| Crystal | Eg (eV) |
|---|---|
| Ba2SnS5 | 2.38 |
| CdSnO3 | 3.0 |
| LaSn3 | 0 |
| FeSn | 0 |
| Bi12SnO20 | 2.86 |
| Pb0.8Sn0.2Te | 0.2 |
| Ag2SnTe3 | 0.08 |
| Cs2SnI2Cl2 | 2.62 |
| Li2CdSnS4 | 3.26 |
| CsSnBr2Cl | 2.1 |